The energy gap is 1.4 eV for Ca3Cu2O4Cl2, 5.5 eV for Ca2Ge7O16, 1.55 eV for calcium manganite, 2.94 eV for dicalcium lead tetraoxide (Ca2PbO4), 2.36 eV for Ca2Sb2O2S3 and 4.0 eV for calcium metatantalate.